Table 8. Band gap of some solids
Material	Eg (eV)
Er3GaS6	3.08
ErMo6S8	0